Band gap
- SmMo6S8: 0 eV
- SmMo6Se8: 0 eV
- samarium sesquitelluride (Sm2Te3): 0.7 eV
- RbSmGeSe4: 2.2 eV
- samarium ferrite: 2.06 eV
- KSmGeSe4: 2.2 eV